CsHfCuS3 ($E_g$ = 1.7 eV) is a semiconductor. Cs2Hg6S7's band gap is 1.63 eV.